For Nb2N, the bandgap is zero. The bandgap in NaNbO3 amounts to 3.4 eV. Take the bandgap of Ba0.4Sr0.6Nb2O6 to be around 3.35 eV. LiNb0.11Ta0.89O3 is a wide-gap material whose bandgap is approximately 4.01 eV.